Hg3Te2UCl6 is a semiconductor with a band gap of approximately 2.6 eV. The band gap in Hg3Se2Br2 amounts to 2.22 eV. For Hg0.8Cd0.2Te, Eg = 0.17 eV. The valence and conduction bands of Hg2GeTe4 are separated by 0.4 eV.